[measured] K (Im-3m, 4.2 K): Nordheim coefficient D in the residual resistivity rho0 = D x(1-x) of K(1-x)Rb(x) solid solutions at 4.2 K, with x the atomic fraction of Rb; positive means alloying raises the resistivity: value = 1.14 1e-7 Ohm m